| Material | E_g (eV) |
|---|---|
| SnSe0.9Te0.1 | 0.76 |
| Hg3Te2Cl2 | 2.63 |